La3Ni2B2N3 has no band gap: it is a metal.

PrB2Rh2C is a metal, with no band gap.

For Nb3B2, the band gap is zero.

LiAlB14 is known to have a band gap of approximately 1.82 eV.